Reported measurements

- YCo4B (P6/mmm): Curie temperature of YCo4B, below which the Co moments order ferromagnetically (paramagnetic above): value (experimental) 380 K
- Cr (Im-3m): Néel temperature (paramagnet to commensurate spin-density-wave antiferromagnet) of bcc Cr with 0.7 at.% of the Cr replaced by Mn: value (experimental) 455 K
- TbAl2 (Fd-3m, polycrystal): Temperature of the peak in magnetic entropy change (field changes up to 2 T; not a zero-field freezing temperature), which the authors associate with the spin-glass to paramagnet transition, in Tb0.20Y0.80Al2 (80% of the Tb replaced by Y); it falls as Y is added: value (experimental) 12 K
- EuGa4 (I4/mmm): Magnetic ordering temperature (paramagnet to incommensurate antiferromagnetic spin density wave of Eu moments) with 40% of the Ga in EuGa4 replaced by Al: value (experimental) 17.8 K